Energy gap
- lanthanum(III) phosphate: 8.7 eV
- Rb2AgPS4: 2.6 eV